Values from experiment

As measured, Cu1.11Mn0.90As0.99 (P4/nmm) is found to have a unit cell of a = 3.809 Å, c = 6.334 Å.

Sc (Fm-3m) was studied experimentally, and its unit cell equals a = 4.541 Å, 23.41 Å³ per atom.

As measured, Mg2SiO4 (Imma) is found to have a unit cell of a = 5.689 Å, b = 11.483 Å, c = 8.253 Å, 9.63 Å³ per atom.

TiOF (P42/mnm) was studied experimentally, and its unit cell equals a = 4.651 Å, c = 3.013 Å.

As measured, ZrGeTe4 (Cmc21, 150 K) is found to have a unit cell of a = 3.979 Å, b = 15.93 Å, c = 10.996 Å, 29.04 Å³ per atom.

As measured, H12PtC5I2N2 (P21/c, 292 K) is found to have a unit cell of 12.35 Å³ per atom.

As measured, SmVO4 (I41/amd, powder) is found to have a unit cell of a = 7.26 Å, c = 6.39 Å.

As measured, Rb2PdCl4 (P4/mmm) is found to have a unit cell of a = 7.228 Å, c = 4.34 Å.

As measured, LaMnO3 (Pnma, powder, orthorhombic perovskite O' (orbital ordered), Pnma setting, 300 K) is found to have a unit cell of a = 5.735 Å, c = 5.527 Å.

PbGeTeO6 (P312, powder) was studied experimentally, and its unit cell equals c = 5.449 Å.

Li2Ge4O9 (Pca21, 90 K) was studied experimentally, and its unit cell equals a = 15.833 Å, b = 4.625 Å, c = 9.304 Å, 11.36 Å³ per atom.

As measured, BaWO4 (I41/a, polycrystal, 97% dense) is found to have a unit cell of a = 5.629 Å, c = 12.728 Å.